Bi2O2(BO2(OH)) has a 2.85 eV gap. Another example is magnesium heptaboride, with a gap of 1.9 eV. Manganese aluminum boride has a gap of 0 eV. It is a metal. The gap of MgAlB4 is 0 eV, as it is metallic. What is the gap of dicobalt boride (Co2B)? It has none, as it is a metal. Ba5(BO3)3F's gap is 5.3 eV. Nickel monoboride (NiB) is a metal ($E_g$ = 0 eV). Niobium monoboride (NbB) has no gap: it is a metal. For BN (hexagonal), $E_g$ = 5.96 eV. Take the gap of triboron silicide (SiB3) to be around 2.0 eV.